H5C5Br2N3 (Pbcn, 293 K) | measured | unit cell a = 12.27 Å, b = 11.93 Å, c = 4.97 Å, 12.1 Å³ per atom
B2O3 (Cmc21) | measured | unit cell b = 4.61 Å
Li2TiGeO5 (P4/nmm, powder) | measured | unit cell a = 6.61 Å, c = 4.44 Å
Rb3H(SeO4)2 (C2/c, powder, 295 K) | measured | unit cell a = 15.45 Å, b = 6.1 Å, c = 10.49 Å
NaAlSi (P4/nmm, anti-PbFCl type, tetragonal) | measured | unit cell a = 4.12 Å, c = 7.36 Å
SrMnFeBiO6 (R-3c, 90 K) | measured | unit cell a = 5.48 Å, c = 13.4 Å
ThGeO4 (I41/amd) | measured | unit cell a = 7.23 Å, c = 6.54 Å, 14.2 Å³ per atom
Mg0.5Ni1.5SiO4 (Pnma, 295 K) | measured | unit cell c = 4.73 Å
HoTiSi (P4/nmm, powder) | measured | unit cell c = 7.51 Å
HoWClO4 (C2/m) | measured | unit cell a = 10.22 Å
In2S3 (R-3c) | measured | unit cell a = 6.56 Å, c = 17.57 Å, 21.8 Å³ per atom
KV2I3O13 (Ima2, 293 K) | measured | unit cell a = 14.14 Å, b = 10.2 Å, c = 8.06 Å, 15.3 Å³ per atom
CeZnIn (P63/mmc) | measured | unit cell a = 4.76 Å
CeZnIn (P63/mmc) | measured | unit cell a = 4.79 Å
C2S2O (P21/c, 293 K) | measured | unit cell 17.3 Å³ per atom
Hf2In5 (P4/mbm) | measured | unit cell a = 10.25 Å, c = 3.06 Å
Ba3CaNb2O9 (P-3m1, powder) | measured | unit cell a = 5.92 Å, c = 7.26 Å
AlH18C6N2Cl3 (Pnma, 203 K) | measured | unit cell a = 9.64 Å, b = 9.99 Å, c = 12.92 Å, 10.4 Å³ per atom
PrCo2As2 (I4/mmm, powder, 295 K) | measured | unit cell a = 4.02 Å, c = 10.17 Å
C3H6NSb (C2/c, 173 K) | measured | unit cell a = 11.31 Å, b = 6.17 Å, c = 16.7 Å
C10H16N2O4 (P21/c, 180 K) | measured | unit cell b = 5.44 Å
GaSe (P63mc, 4-layer polytype) | measured | unit cell a = 3.75 Å, c = 31.99 Å
TaCuS3 (Pnma) | measured | unit cell a = 9.49 Å, b = 3.53 Å, c = 11.82 Å, 19.8 Å³ per atom
Ba1.764H2.529I (P-3m1, 295 K) | measured | unit cell a = 4.51 Å, c = 8.08 Å
Cs2RbDyF6 (P21/c) | measured | unit cell 22.3 Å³ per atom
InN0.8Ni3 (Pm-3m) | measured | unit cell a = 3.84 Å
Ag3BiO3 (I41) | measured | unit cell a = 14.19 Å, c = 8.8 Å, 15.8 Å³ per atom
ScRh6P4 (P3) | measured | unit cell a = 6.97 Å, c = 3.67 Å
KBiP2Se6 (P21) | measured | unit cell 27.1 Å³ per atom
Cd5P3ClO12 (P63/m) | measured | unit cell a = 9.62 Å, c = 6.5 Å, 12.4 Å³ per atom
ThBi2 (P4/nmm) | measured | unit cell a = 4.49 Å, c = 9.3 Å, 31.3 Å³ per atom
Mn2SnO4 (Fd-3m) | measured | unit cell a = 8.88 Å